Ni3Sb (Pmmn): Structural transition temperature of Ni3Sb: the cubic D03 (Fm-3m) high-temperature phase is stable above this temperature, whereas the orthorhombic Pmmn form is a low-temperature phase. Stated for a Ni-deficient alloy with 72.5 at.% Ni, not for the stoichiometric compound | measured | value 530 °C
Ag (Fm-3m): Temperature above which the chemically ordered Ag-Pt phase near 50 at.% Pt (alternating Ag and Pt {111} planes, assigned as L1_1) decomposes into disordered Ag-rich and Pt-rich fcc solid solutions | measured | value 803 °C
ZnNi (P4/mmm): Peritectoid temperature (Ni) + β = NiZn in the Ni-Zn system: on heating above it, tetragonal NiZn gives way to the CsCl-type β phase (47.3 at.% Zn) plus Ni-rich fcc solid solution | measured | value 810 °C